Table 7. Band gap of some solids
Material	$E_g$ (eV)
URu2Al10	0
Al2Ru	0.3